For InBr, the bandgap is around 2.13 eV.

E_g(InCuSnS4) = 1.52 eV.

For Cu3Cd2In3S8, E_g = 1.43 eV.

E_g(KInSnS4) = 2.3 eV.

Cs2In2Cl6 (E_g = 3.0 eV) is a semiconductor.

TlInTe2 exhibits a bandgap of approximately 0.86 eV.